CuCr2Se4 (Fd-3m) by measurement -> unit cell a = 10.334 Å
BiOBr0.875I0.125 (P4/nmm) by measurement -> unit cell a = 3.936 Å, c = 8.285 Å